Sm2CuO4
Forbidden gap: 1.2 eV

Na2SnO3
Forbidden gap: 4.2 eV

BaB2O4
Forbidden gap: 6.2 eV

Cu3V2O8
Forbidden gap: 2.0 eV